Band gap
- Ti4Co2O: 0 eV
- La(CoB)2: 0 eV
- CoP3: 0.43 eV
- CeCo9Si4: 0 eV